Eg(In(OH)3) = 5.15 eV.

For SrAlSiH, Eg = 0.63 eV.

VH0.5 has no band gap: it is a metal.

For Ge5La, the band gap is zero.

What is the band gap of LaPt2Ge2? It has none, as it is a metal.

Consider K2Ag2GeSe4, which has a band gap of 2.0 eV.